[measured] CrAgSe2 (R3m, powder, 341 to 443 K): linear thermal expansion coefficient = 10 10⁻⁶/K
[measured] Mo0.565V0.435 (Im-3m, 310 to 1273 K): linear thermal expansion coefficient = 7.908 10⁻⁶/K